Some typical values of the band-gap energy are 0.2 eV for NdNiO3, 3.89 eV for Li0.062Ni0.938O, 9.0 eV for NiF2 and 0 eV for NiTe2.